Some typical values of the gap are 0 eV for Ag5Zn8, 1.83 eV for ZnSc2S2.8Se1.2, 3.42 eV for zinc aluminum sulfide (ZnAl2S4), 4.36 eV for zinc tantalate (ZnTa2O6), 3.4 eV for K2ZnSe2, 0.93 eV for trizinc diarsenide, 1.56 eV for Cd0.908Zn0.092Te, 1.8 eV for ZnCe6Si2S14, 1.86 eV for ZnLa2Se4 and 3.4 eV for ZnPS3.